For ZnP₂ (P41212), the bandgap is 2.21 eV.

NiPS₃ and SrTi(PO₄)₂ have bandgaps of 1.6 and 3.6 eV, respectively.

The bandgap of Zn₃P₂ (1.5 eV) is narrower than that of GaP0.8As0.2 (2.2 eV).

The conduction band of ScV0.5P0.5O4 lies 3.46 eV above its valence band.